With a gap of 3.5 eV, samarium dititanate (Sm₂Ti₂O₇) is a wide-gap material.

Ba₂CoWO₆ is a semiconductor whose gap is 2.46 eV.

The conduction band of dipraseodymium trioxide (Pr₂O₃) lies approximately 3.8 eV above its valence band.

Ba₂ZrTiO₆ possesses a gap of about 3.3 eV.